compound & method & value [Cd fraction x] \\
\hline
CdGeAs2 (I-42d, 295 K): Cd fraction x at the Cd-rich edge of the miscibility gap of Zn1-xCdxGeAs2 at room temperature (CdGeAs2 stays single-phase until about 8% of its Cd is replaced by Zn; the gap runs from x = 0.19 to 0.92) & experiment & 0.92 \\